Some typical values of the gap are 5.3 eV for La2O2SO4 and 1.9 eV for CuRhO2.